Table 8. Band gap of some solids
Material	Eg (eV)
Rh3Y	0
Sc6RhTe2	0
CeRh	0
RhAs2	1.15